Cu2Te (E_g = 1.04 eV) is a semiconductor.

Another example is Sm2Te3, with a band gap of approximately 0.7 eV.